Pb2MoO5 possesses a band gap of 4.25 eV.

For CuSbPbS1.5Se1.5, Eg = 1.06 eV.